Table 2. Band-gap energy of some solids
Material	$E_g$ (eV)
SrIrO3	0
ZrIr2	0
IrSb2	0.98
Nb0.6Ir0.4	0